Measured properties

- InGaS3 (P61, imaging spectroscopic ellipsometry): band gap (experimental) 2.73 eV
- Ag2CO3 (P21/m, powder, monoclinic, UV-vis diffuse reflectance): band gap (experimental) 2.36 eV
- NaInS0.5Se1.5 (R-3m, optical reflectance): band gap (experimental) 2.48 eV
- Ba3SiO (Pnma, ceramic, orthorhombic inverse perovskite, diffuse reflectance, 300 K): band gap (experimental) 0.62 eV
- CrSb2 (Pnnm, activated resistivity): band gap (experimental) 0.1 eV
- Ga6Te10Pb (P3121, diffuse reflectance): band gap (experimental) 1.01 eV
- GaTa4Se8 (F-43m, cubic lacunar spinel, optical conductivity, 300 K): band gap (experimental) 0.12 eV
- SnS2 (P-3m1, nanostructure, diffuse reflectance): band gap (experimental) 2.19 eV
- SrSi2 (P4332, polycrystal, electrical transport): band gap (experimental) 0.04 eV
- Ni0.94Fe0.06O (R-3m, film, optical transmittance): band gap (experimental) 3.42 eV
- Cu2AgBiI6 (R-3m, film, rhombohedral, absorption spectrum): band gap (experimental) 2.2 eV
- Nb2O5 (Pbam, nanostructure, PDF#30-0873, UV-vis diffuse reflectance): band gap (experimental) 3.2 eV
- FeSb2 (Pnnm, orthorhombic Pnnm, temperature-dependent optical conductivity, along c): band gap (experimental) 0.02 eV
- Bi2Se3 (R-3m, film, optical absorption): band gap (experimental) 0.24 eV
- LaMnO3 (Pnma, orthorhombic perovskite): band gap (experimental) 1.3 eV
- YRuO3 (Pnma, temperature dependence of resistivity): band gap (experimental) 0.07 eV
- SnSe (Pnma, powder, orthorhombic Pnma layered, diffuse reflectance, 300 K): band gap (experimental) 0.94 eV
- EuErCuSe3 (Cmcm): band gap (experimental) 1.79 eV
- LuMnO3 (P63cm, film, indirect Tauc plot): band gap (experimental) 1.0 eV
- BaLa2Ti3O10 (C222, powder, diffuse reflectance): band gap (experimental) 3.33 eV
- Li3InP2 (I41/acd, powder, UV-Vis reflectance): band gap (experimental) 1.99 eV
- CuCl (F-43m): band gap (experimental) 3.4 eV
- La3AsS5Br2 (Cc, powder, monoclinic, Pr3AsS5Cl2 type, UV-Vis diffuse reflectance, 300 K): band gap (experimental) 2.83 eV
- Hg3AsS4Cl (P63mc, optical absorption): band gap (experimental) 2.41 eV